Measurements on BaAg2 (Imma, 293 K) yield a unit cell of a = 4.95 Å, b = 8.04 Å, c = 8.44 Å, 28.0 Å³ per atom.

Measurements on KBrO4 (Pnma) yield a unit cell of a = 8.93 Å, b = 5.92 Å, c = 7.49 Å, 16.5 Å³ per atom.